| Crystal | Forbidden gap (eV) |
|---|---|
| Pb2Ti4O9F2 | 3.0 |
| Ag2PbSiS4 | 1.87 |
| BaPb3 | 0 |
| Pb2.2Sn0.8O4 | 2.5 |